[measured] YCo4B (P6/mmm, along c, 0 K): Spontaneous linear magnetostriction along the c axis at 0 K: relative change of c caused by ferromagnetic order, against the lattice without magnetic order (negative means that ordering shortens c; the volume change is negligible): value = -2.1 10^-3 (relative length change)